Table 2. Bandgap of some solids
Material	Eg (eV)
Gd3Sc2Ga3O12	6.4
AgScO2	3.8